LaPdSi3 has no band gap: it is a metal.

For YbPd2Sn, the band gap is zero.

The band gap of ScPdGe is 0 eV, as it is metallic.

UPd2In is a metal, with no band gap.

K2PdC2 possesses a band gap of 2.55 eV.

Consider PdP2, which has a band gap of 0.65 eV.

LaPd2B2C is a metal, with no band gap.

E_g(Pb2Ge(SeO3)4) = 4.1 eV.

The conduction band of CuPbAsS3 lies 1.33 eV above its valence band.

For Pb3Yb, the band gap is zero.